Experimental results

| composition | value [10^-3 GPa^-1], lab-measured |
|---|---|
| ScBO3 (R-3c, powder, along a): Linear compressibility of the hexagonal a axis under hydrostatic pressure, -(1/a)(da/dP) at ambient pressure, from a Murnaghan fit over 0-18.1 GPa; positive means the axis shortens as pressure rises | 1.13 |